The bandgap is 3.79 eV for K0.8Ti1.73Li0.27O4, 1.72 eV for KEuSiS4, 2.46 eV for K4GeSe4, 3.0 eV for K2Zn3Se4, 1.88 eV for KEuPSe4, 1.82 eV for KSb5S8, 1.8 eV for potassium pentadecaphosphide, 1.67 eV for KSbS2, 2.16 eV for K2Sn2S8 and 9.6 eV for potassium fluorosilicate (K2SiF6).